Band-gap energy
- CdSe0.4Te0.6: 1.4 eV
- Ti3Se4: 0 eV
- Ba3SiSe5: 2.58 eV
- CdLa2O2Se2: 3.3 eV
- Ga0.8In1.2Se3: 2.19 eV
- LaS0.108Se0.892F: 2.23 eV